Experimental results

composition & method & magnetic order \\
\hline
YCrO3 (Pnma, powder, orthorhombic perovskite, 100 K) & experiment & antiferromagnetic \\
KNiF3 (Pm-3m, in a G-type pattern) & experiment & antiferromagnetic \\